| composition | value [degC], measured |
|---|---|
| CuPd (Pm-3m, nanostructure): Annealing temperature at which chemically disordered PdCu nanoparticles with 5 at.% Rh (Rh/Pd/Cu = 5/48/47) convert completely to the chemically ordered PdCu intermetallic. Undoped PdCu nanoparticles need 400 degC, so Rh raises it by 100 degC. This is a conversion temperature on annealing, not the equilibrium order-disorder temperature | 500 |
| CuPt (R-3m): Order-disorder temperature of stoichiometric CuPt, below which the disordered fcc solid solution orders by nucleation and growth to the L1_1 structure (alternating Cu and Pt (111) layers) | 815 |
| MgTi2O5 (Cmcm): Lower limit of thermodynamic stability at 1 bar of MgTi2O5 with half of its Mg replaced by Fe2+ (Mg0.5Fe0.5Ti2O5, armalcolite): below this temperature it decomposes to rutile plus (Fe,Mg)TiO3 ilmenite | 1010 |
| ZrAl3 (I4/mmm, polycrystal): Temperature at and above which the D023 (ZrAl3-type) structure transforms to D022 (TiAl3-type) on heating, with 68% of the Zr replaced by Ti; on cooling D023 forms again only at 600-650 degC | 1100 |
| TiNi (P21/m): Temperature of the structural transition from martensite to cubic B2 austenite in Ti50Ni45Pd5, i.e. NiTi with 10% of the Ni replaced by Pd | 72.2 |
| ZrSi (Cmcm): Temperature of the polymorphic transition of ZrSi between the FeB-type Pnma form (alpha, stable below) and the CrB-type Cmcm form (beta, stable above) | 1460 |
| Ti3Al (P63/mmc, polycrystal): Lower end of the 1125-1150 C bracket for the critical temperature of D019 chemical ordering (disordered hcp to alpha2) in Ti3Al with about 5 at% Nb; Nb-free Ti3Al falls in the same bracket | 1125 |
| VO2 (P42/mnm): Temperature of the transition between metallic rutile VO2 and the V-V dimerised monoclinic semiconductor, with 8% of V replaced by Ge; Ge raises it from 64.5 °C, and this is the maximum of the series | 73 |
| Cu3Au (Pm-3m): Temperature at which the long-period antiphase superlattice Cu3Au II (period 18 cells) first appears in equilibrium on heating L12 (Pm-3m) Cu3Au I, i.e. the lower limit of the I + II two-phase field, in a gold-rich alloy with 31.6 at.% Au | 320 |
| PbS (Fm-3m, polycrystal): Melting temperature of rock-salt PbS under a pressure of 5.9 kbar (the temperature itself, not a shift; up from 1115 °C at 1 atm) | 1191 |
| TiPd (Pmma): Martensite start temperature (cubic B2 to martensite, on cooling) with 10 at.% Hf in place of Ti (Ti40Pd50Hf10), down from 527 degC in undoped TiPd | 276 |
| LiTaO3 (R3c, polycrystal): Ferroelectric Curie temperature of Li(1-3x)Mg(4x)Ta(1-x)O3 at x = 0.021 (0.084 Mg per formula, four Mg replacing three Li and one Ta); it rises with Mg from the roughly 660 °C quoted for undoped stoichiometric LiTaO3 | 696 |
| ThSi2 (I41/amd): Annealing temperature at which tetragonal I41/amd alpha-ThSi2 converts to hexagonal AlB2-type beta-ThSi2, so the AlB2 type is the more stable form there; a lower bound on the equilibrium transition temperature, not the transition point itself | 850 |
| LaNbO4 (I41/a): Approximate temperature of the structural transition from the monoclinic (low-temperature) to the tetragonal (high-temperature) phase of LaNbO4 with 1% of La replaced by Ca | 520 |
| Ag3Sn (Pmmn): Temperature of the structural transition of Ag3Sn between its low-temperature orthorhombic form (Pmmn) and its high-temperature hexagonal close-packed form (P63/mmc); the Pmmn form is the stable one below this temperature | 395 |
| Cd (P63/mmc): Approximate order-disorder temperature of hcp Cd with 75 at.% of the Cd replaced by Mg: hexagonal Mg3Cd (D019) superlattice below, disordered hcp solid solution above | 150 |